Experimental results

Task: give the experimental result for RhSnY (P-62m, at 78 K, by ¹¹⁹Sn Mössbauer spectroscopy, for Sn).
Answer: quadrupole splitting 0.68 mm/s